Forbidden gap
- Na6Pb3(PS4)4: 2.7 eV
- CsEuAsS3: 2.0 eV
- nickel(II) sulfide: 0.15 eV
- Y4Si3S12: 2.5 eV